$E_g$(As₂S₃) = 2.5 eV.

With a band gap of 0.81 eV, GaAs0.5Sb0.5 is a semiconductor.

RbSnAsS₅ has a 2.07 eV band gap.

Take the band gap of Hg₃AsSe₄Br to be 2.1 eV.

GaP0.8As0.2 is a semiconductor with a band gap of 2.2 eV.

GeAs ($E_g$ = 0.8 eV) is a semiconductor.

Mg₃As₂ has a band gap of 2.6 eV.

Another example is ZnAs, with a band gap of approximately 0.9 eV.

RhAsS is characterized by a band gap of 1.2 eV.

K₂Cr₃As₃ is a metal, with no band gap.